| Material | Band gap (eV) |
|---|---|
| ZnCd3O4 | 2.8 |
| CdSiAs2 | 1.55 |